Band gap
- Ca3Al2Ge3O12: 6.0 eV
- Na2Ca2(CO3)3: 6.05 eV
- CaV2O4: 0.07 eV
- Ca2SnO4: 5.05 eV
- Ca5Ga2Sb6: 0.43 eV
- CaMg2AlN3: 3.54 eV
- Ca3Fe2Cl2O5: 2.08 eV
- CaMnGe2O6: 3.44 eV
- Ca2GeGa2S6O: 3.15 eV
- CaIrO3: 0.34 eV